It takes around 1.56 eV to lift an electron across the band gap of Cd0.908Zn0.092Te.

Another example is FeZnMo3O8, with a band gap of 1.2 eV.

It takes around 3.47 eV to lift an electron across the band gap of Na6ZnS4.

Cd0.877Zn0.123Te exhibits a band gap of approximately 1.58 eV.

How wide is the band gap in Sr2ZnTeO6? It's 4.14 eV.

Zn3Ga2Te6 is a semiconductor. Its band gap is approximately 1.53 eV.

With a band gap of around 1.5 eV, LaZnPO is a semiconductor.

It takes approximately 2.71 eV to lift an electron across the band gap of Na2ZnSn2S6.

It takes 3.54 eV to lift an electron across the band gap of Li0.8Zn0.2Ge1.8Ga0.2N3.

ZnAs2 is a semiconductor whose band gap is 0.92 eV.